Values from experiment

[experimental] BaF2 (Fm-3m, at 632.8 nm): Piezo-optic constant q44 at 632.8 nm: change of 1/n^2 for light polarised along the stress minus that across it, per unit uniaxial stress (tension positive). Measured with stress along [111]; by cubic symmetry the same constant gives the birefringence for stress along [110] viewed along [001]: value = 0.95 1e-12 1/Pa
[experimental] CdTe (F-43m, powder, 294 K): Linear compressibility of the lattice constant of zinc-blende CdTe, -(1/a)(da/dP), at zero pressure and room temperature (positive: the lattice shrinks under hydrostatic pressure); Murnaghan fit over 0.4-3.1 GPa: value = 7.4 1e-12 1/Pa